| Crystal | Eg (eV) |
|---|---|
| Al0.4Ga0.6Sb | 1.16 |
| antimony(III,V) oxide | 3.26 |
| ZrIrSb | 1.9 |
| LaOs4Sb12 | 0 |
| Cs3Bi1.34Sb0.66Br9 | 2.49 |
| Sb2Se1.5Te1.5 | 0.09 |
| Cs3(Sb0.43Bi0.57)2Br9 | 2.11 |
| Sb4Br2O5 | 3.4 |
| Mg(SbO3)2 | 4.05 |
| lanthanum diantimonide (LaSb2) | 0 |